Measured properties

[measured] Mn3GaC (Pm-3m, powder, 4.2 K): Saturation moment per Mn atom at 4.2 K in the ferromagnetic state (Mn spins parallel), induced from the antiferromagnetic ground state by a high magnetic field: value = 1.1 muB
[measured] Ca2CoTeO6 (P21/c, powder, 2.2 K): Ordered magnetic moment per Co2+ ion in the canted antiferromagnetic state (propagation vector k = 0) of Ca2CoTeO6, from neutron powder diffraction down to 2.2 K; uncertainty 0.03 muB: value = 2.37 muB
[measured] Na2Mn3Cl8 (R-3m, powder, 0.4 K): Approximate saturation magnetisation per Mn atom at 0.4 K, with the spins driven parallel by an applied field: value = 5 muB
[measured] Mn3Pt (Pm-3m): Ordered moment per Mn atom in the triangular (120°) antiferromagnetic D phase just below its first-order transition to the collinear F phase at about 400 K (not the low-temperature value): value = 2.2 muB
[measured] Cr3Te4 (C2/m, 2 K): Net magnetisation per Cr atom in the field-aligned ferromagnetic state at 2 K and 9 T, where it is not yet fully saturated: value = 2.65 muB
[measured] Co (Fm-3m, film): Spin moment induced per Pt atom (positive is parallel to Co) in L1_0-ordered CoPt, the stack of one Co plane and one Pt plane alternating along [001] (n = 1): value = 0.35 muB
[measured] Zr(MnGe)6 (P6/mmm, powder, 300 K): Ordered moment per Mn atom at 300 K in the collinear antiferromagnetic state (ferromagnetic (001) Mn planes stacked + - - +, moments along c): value = 2.06 muB
[measured] Fe3Se4 (C2/m, powder, 4.2 K): Magnitude of the ordered moment per Fe atom in the vacancy-containing Fe planes (nominal Fe2+ site, one per formula unit) of ferrimagnetic Fe3Se4 at 4.2 K; it is antiparallel to the moments in the filled Fe planes: value = 2.89 muB
[measured] Fe2O3 (R-3c, powder): Ordered magnetic moment per Fe atom in hematite containing Fe vacancies charge-compensated by hydrogen as hydroxyl (hydrohematite), refined from neutron powder diffraction. It is higher than the 3.968(163) muB refined for stoichiometric hematite in the same study, a rise the authors attribute to the Fe deficiency. The value is the moment itself, not the change; vacancy content and temperature are not stated: value = 4.71 muB
[measured] Mn3Sn (P63/mmc, powder, 5 K): Ordered ferromagnetic moment (along c) per Mn/Fe atom, averaged over the site, at 5 K in Mn1.6Fe1.4Sn (46.7% of the Mn replaced by Fe): value = 1.68 muB
[measured] Lu2V2O7 (Fd-3m, 2 K): Saturation moment per V atom (approximate) in the ferromagnetic state, with the V spins parallel, at 2 K: value = 1 muB
[measured] Cr (Im-3m): Moment per Fe atom in Cr with 12 and 14 at.% Fe, from magnetization nearly saturated in a 33 T pulsed field: value = 1.8 muB
[measured] Mn3Sn (P63/mmc, powder, 5 K): Antiferromagnetic (in-plane) component of the ordered moment per Mn/Fe atom, averaged over the site, at 5 K in canted Mn2.2Fe0.8Sn (26.7% of the Mn replaced by Fe): value = 2.23 muB
[measured] Al(FeB)2 (Cmmm, powder, 8 K): Antiferromagnetic component, k = (0,0,1/2), of the ordered moment per Fe/Mn site at base temperature, with Mn on 19% of the Fe sites; none is seen at 0 or 9.6% Mn: value = 0.24 muB
[measured] LaMnO3 (Pnma, powder, 5 K): Ferromagnetic ordered moment per transition-metal site, averaged over Mn and Ni, at 5 K with 25% of Mn replaced by Ni: value = 2.76 muB
[measured] Fe (Fm-3m, nanostructure): Ordered moment per Fe atom (approximate) in antiferromagnetic fcc Fe, whose ferromagnetic sheets alternate in spin direction, at liquid-helium temperature: value = 0.7 muB
[measured] Fe2As (P4/nmm): Size of the ordered moment per atom on the square-pyramidal Fe2 site in the antiferromagnetic state (ferromagnetic Fe trilayers alternating in sign along c); temperature not given in the source, so it may lie below the low-temperature value: value = 1.52 muB
[measured] MnBi (P63/mmc, 5 K): Net saturation moment per MnBi formula unit (one Mn) in the ferromagnetic state (all Mn spins parallel) at 5 K: value = 4.1 muB
[measured] Sb2Te3 (R-3m, 2 K): Saturation moment per Cr atom at 2 K in ferromagnetic Sb1.953Cr0.047Te3: value = 3.1 muB
[measured] FeSe (Cmme): Ordered moment per Fe atom in the pressure-induced stripe antiferromagnetic state at 1.72 GPa, 3-20 K (no magnetic order at ambient pressure): value = 0.11 muB
[measured] NaFeO2 (R-3m): approximate saturation moment per Fe atom when a high magnetic field forces the antiferromagnet's spins parallel: value = 5 muB
[measured] CrAgSe2 (R3m, 2 K): Saturation moment per Cr atom (one per formula unit) at 2 K with all spins forced parallel by an in-plane field above 23.7 T: value = 2.8 muB
[measured] Sr2Cr3(AsO)2 (I4/mmm, powder): Low-temperature saturated ordered moment per Cr in the Cr2As2 layers (4d site); checkerboard antiferromagnetic order within a layer, parallel between layers, moments in the ab plane: value = 2.68 muB
[measured] SrCoO3 (Pm-3m): Magnetic moment per formula unit (one Co) at 0 K in the ferromagnetic state (Co spins parallel): value = 2.1 muB
[measured] Mn3Ge (P63/mmc, powder): Ordered moment per Mn atom in the coplanar 120° (inverse triangular) antiferromagnetic state at ambient pressure, extrapolated to 0 K from data taken at 80 K and above: value = 2.52 muB
[measured] NiO (Fm-3m, powder): Local ordered moment per Ni atom in antiferromagnetic Ni1-xLixO (x up to 0.08), the same as in undoped NiO, in the linear law that describes the fall of the mean moment per cation with Li content: value = 1.9 muB
[measured] SrCuO2 (P4/mmm, polycrystal): Paramagnetic effective moment per Gd ion (Curie-Weiss fit above 43 K, not an ordered or saturation moment) in infinite-layer SrCuO2 with 10% of the Sr replaced by Gd; the Gd moments stay paramagnetic down to 1.8 K: value = 8.2 muB
[measured] Mn3GaN (Pm-3m, powder, 6 K): Ordered moment per Mn atom in the noncollinear triangular (Gamma5g) antiferromagnetic state at 6 K, in Ga- and N-deficient Mn3Ga0.95N0.94: value = 2.68 muB